composition & method & value [cm-1] \\
\hline
NaCl (Fm-3m, 4.2 K): Frequency of the fourth lowest of five far-infrared resonant modes assigned to F-F pairs in NaCl with 1.8 mol% of Cl replaced by F, at 4.2 K (an absolute frequency, not a shift) & experiment & 44.7 \\
CdSe (F-43m): Frequency of the CdTe-like longitudinal optical phonon, the lower of the two LO modes, in zinc-blende CdSe0.32Te0.68 (68% of the Se replaced by Te) & experiment & 160 \\
ZrN (Fm-3m): Frequency of the longitudinal acoustic band's Raman peak (phonon density-of-states maximum) under a pressure of 32 GPa, up from 232 cm-1 at 0.2 GPa & experiment & 255 \\
GaAgS2 (I-42d): Frequency reached by the A1 (sulfur-only) Raman mode when all Ag is replaced by Cu; it rises smoothly with Cu content in CuxAg1-xGaS2 from 294 cm-1 in AgGaS2 (the frequency at x = 1, not a shift) & experiment & 312 \\
CdTe (F-43m): Frequency of the local vibrational mode of an isolated O atom replacing Te in CdTe, with all four Cd neighbours present (tetrahedral site, dilute limit) & experiment & 349.79 \\
SrTiO3 (Pm-3m): Wavenumber of the Ti-H-Ti stretching local mode of a hydride ion on an oxygen site in SrTiO3, assignment checked by H/D exchange; hydride content dilute (below 1H NMR detection) and not quantified & experiment & 1308 \\
CdTe (F-43m, 300 K): Approximate wavenumber of the Be-Te impurity vibration in CdTe with a small fraction (up to 11%) of the Cd replaced by Be, at 300 K and ambient pressure, far above the CdTe lattice band at 140-170 cm-1 & experiment & 390 \\
GaP (F-43m, nanostructure): Room-temperature zone-centre TO phonon frequency (A1 and E1 coincide) of GaP grown in the wurtzite structure instead of zinc blende (the frequency itself, not a shift) & experiment & 363.4 \\